Sb0.4Bi0.6SeI is a semiconductor whose energy gap is 1.34 eV.

What is the energy gap of MgTi(NiSb)2? It is 0.22 eV.

The energy gap of PrOs4Sb12 is 0 eV, as it is metallic.

Ba4SiSb2Se11 is known to have an energy gap of approximately 1.43 eV.